Si0.046Ge0.945Sn0.009
Band gap: 0.7 eV

Na8Si46
Band gap: 0 eV

Tb2Al3Si2
Band gap: 0 eV

Ba3SiSe5
Band gap: 2.58 eV

CeCu2Si2
Band gap: 0 eV

Si3N4
Band gap: 5.05 eV

SiP2
Band gap: 2.0 eV

Cu1.97Zn0.98Ge0.09Si0.93Se4
Band gap: 2.04 eV

K3Ta3Si2O13
Band gap: 4.1 eV

Cu2Sn0.5Si0.5S3
Band gap: 1.4 eV